Experiment gives MgCu2 (Fd-3m) a formation enthalpy of -38.09 kJ/mol.

Experiment gives Gd2Fe17 (R-3m, at 298 K, by solution calorimetry) a formation enthalpy of -43.6 kJ/mol.

Experiments find that VN (Fm-3m) has a formation enthalpy of -217.1 kJ/mol.

Experiment gives ThPd3 (P63/mmc) a formation enthalpy of -344.4 kJ/mol.

Experiment gives YPd3 (Pm-3m, give or take 0.067, by direct synthesis calorimetry) a formation enthalpy of -316 kJ/mol.

Experiment gives Mg2Cu (Fddd, powder) a formation enthalpy of -26.4 kJ/mol.

Experiment gives LaH2 (Fm-3m, roughly) a formation enthalpy of -208 kJ/mol.

Experiment gives YNi5 (P6/mmm, 298 K) a formation enthalpy of -204.6 kJ/mol.

Experiment gives RbBrO3 (R3m, at 298 K, from a table of recommended values) a formation enthalpy of -367 kJ/mol.

Experiments find that C2H5NO2 (P21, 298.15 K) has a formation enthalpy of -528.1 kJ/mol.

Experiments find that Ca2ZnN2 (I4/mmm, 298 K) has a formation enthalpy of -379 kJ/mol.

Experiments find that LaOF (R-3m, powder, 298 K) has a formation enthalpy of -1211 kJ/mol.

Experiment gives GdFe3 (R-3m, at 298 K, by solution calorimetry) a formation enthalpy of -37.2 kJ/mol.

Experiment gives GdPd (Cmcm, by direct synthesis calorimetry) a formation enthalpy of -165 kJ/mol.

Experiment gives KNO3 (Pnma, 298.15 K) a formation enthalpy of -494.5 kJ/mol.

Experiments find that Sm2O3 (Ia-3, powder, 298.15 K) has a formation enthalpy of -1827 kJ/mol.

Experiment gives KBrO4 (Pnma, at 298 K) a formation enthalpy of -288 kJ/mol.

Experiments find that PdS2 (Pbca, give or take 0.044, at 298 K) has a formation enthalpy of -78 kJ/mol.

Experiment gives GdRh2 (Fd-3m, powder) a formation enthalpy of -196.2 kJ/mol.

Experiment gives LaS (Fm-3m, 298 K) a formation enthalpy of -455 kJ/mol.

Experiments find that FeS1.33 (C2/m) has a formation enthalpy of -130 kJ/mol.

Experiment gives AlPO4 (P3221, 298.15 K) a formation enthalpy of -1734 kJ/mol.

Experiment gives F4Ti (Pnma, at 298 K) a formation enthalpy of -1647 kJ/mol.

Experiments find that MgTi2O5 (Cmcm, powder, 298 K) has a formation enthalpy of -2508 kJ/mol.